RhAsS's bandgap is 1.2 eV. BiRhO3 is a semiconductor whose bandgap is around 1.3 eV.